PbBi2Te4
Energy gap: 0.2 eV

NaSbTe2
Energy gap: 0.47 eV

Bi1.1Sb0.9Te2S
Energy gap: 0.36 eV

Ag2Te
Energy gap: 0.06 eV

GaSe0.32Te0.68
Energy gap: 1.77 eV

HgIn2Te4
Energy gap: 0.86 eV

ThNF
Energy gap: 3.0 eV

PtTh
Energy gap: 0 eV

ThOs3B2
Energy gap: 0 eV

B6Th
Energy gap: 0 eV